Experimental results

## CuSbS2 (Pnma, polycrystal): Solubility limit of In on the Sb site of chalcostibite CuSbS2: the largest x in CuSb(1-x)In(x)S2 after annealing at 683 K and cooling to room temperature; any more In separates as chalcopyrite CuInS2
Measured results
value: 0.038 mole fraction of CuInS2